Measured properties

composition & method & direction of the moments \\
\hline
USi2Ir2 (P4/nmm, at 2 K, from the magnetisation, on a single crystal) & experiment & along c \\
UCu2Si2 (I4/mmm, of the U moments, by magnetisation measurements, on a single crystal, for U) & experiment & along c \\